| composition | formation enthalpy [kJ/mol], lab-measured |
|---|---|
| UMoO6 (P21/c, give or take 0.017, at 298 K, by scanning calorimetry of its decomposition) | -1972 |
| NaYbF4 (P-6, 298 K) | -2253 |